Na2In2GeSe6 is known to have a bandgap of 2.47 eV. E_g(NaGe3P3) = 2.06 eV. Na6Cd7S10 has a wider bandgap (2.62 eV) than NaSnAsS4 (2.17 eV).